Some typical values of the energy gap are 6.3 eV for Sr₃Al₂O₆, 0.42 eV for FeGa2.724Al0.276, 0.35 eV for FeGa2.466Al0.534, 0 eV for V₅Al₈, 4.88 eV for (Al0.11Ga0.89)2O3, 0 eV for MnAlGe, 0 eV for Al, 9.0 eV for Al₂O₃ (sapphire), 0 eV for AlGe₂ and 0 eV for Al₂Cu.